Measured properties

Ga2PbO4 (Ama2) | experimental | unit cell a = 8.575 Å, b = 9.424 Å, c = 5.22 Å, 15.07 Å³ per atom
Li3PS4 (Pmn21, powder) | experimental | unit cell a = 7.708 Å, b = 6.535 Å, c = 6.136 Å
YbPd2Si2 (I4/mmm, ceramic, tetragonal ThCr2Si2-type) | experimental | unit cell a = 4.093 Å, c = 9.872 Å
Ca2Zn3Si3PbO12 (P21/c) | experimental | unit cell 13.20 Å³ per atom
CaTiF5 (C2/c) | experimental | unit cell c = 7.696 Å
RbAlF4 (I-4c2) | experimental | unit cell a = 11.666 Å, c = 12.551 Å, 14.23 Å³ per atom
Ba2VO4 (P21/c, powder) | experimental | unit cell b = 7.649 Å
C6H7NCl2 (P21/c, 133 K) | experimental | unit cell 11.51 Å³ per atom
Li3BiO3 (P-1) | experimental | unit cell 12.51 Å³ per atom
K8Zn15.5Cu2.5Sb28 (Pm-3n, powder, type-I clathrate, cubic, 300 K) | experimental | unit cell a = 11.594 Å
YbInCu4 (F-43m) | experimental | unit cell a = 7.158 Å
Mn0.3Co0.7NiGe (P63/mmc) | experimental | unit cell a = 4.013 Å, c = 5.114 Å